Consider Y2Cl3, which has a band gap of around 1.14 eV. The band gap is 3.9 eV in Cs2SnCl6, against 3.21 eV in Zn2NCl. For Cs2NaInCl6, the band gap is 4.9 eV. Cs3Sb2Cl9 has a band gap of 3.0 eV. The conduction band of CuCl lies 3.4 eV above its valence band.